As measured, KNbO3 (Amm2, along c, by the Camlibel pulse method, on a single-domain crystal) is found to have an electric polarisation of 41 μC/cm². LiTaO3 (R3c, along c) was studied experimentally, and its electric polarisation equals 50 μC/cm².